RhTh has no gap: it is a metal. The gap of PtTh is 0 eV, as it is metallic. Os₃Th₇ has a gap of 0 eV. It is a metal. The conduction band of ThSeO lies about 1.65 eV above its valence band. With a gap of 1.7 eV, Th₃N₄ is a semiconductor. ThNi₂B₂C is a metal, with no gap. For AgTh₂, the gap is zero. For ThSi₂, the gap is zero. Another example is Te₂Br, with a gap of 0.6 eV. The accepted value for the gap of Cs₂Cd₃Te₄ is 2.45 eV.